Sr0.95La0.05TiO3 is a wide-gap material with a bandgap of around 3.02 eV.

The bandgap in LaMnPO amounts to 1.0 eV.

LaNi2Cu3 is a metal (Eg = 0 eV).

It takes 2.3 eV to lift an electron across the bandgap of La3GaS5O.

Eg(LaFS0.25Se0.75) = 2.28 eV.

How wide is the bandgap in lanthanum oxide iodide? It's about 4.82 eV.